Sr2CrNbO6 is characterized by a band gap of 2.36 eV. BaSrZnWO6's band gap is 3.5 eV. Consider Sr2NiTeO6, which has a band gap of approximately 3.71 eV. Sr2CdTeO6 possesses a band gap of 3.8 eV.